Band gap
- Ca₂CdTeO₆: 3.9 eV
- CaF₂: 12.0 eV
- Ca: 0 eV
- CaS: 4.4 eV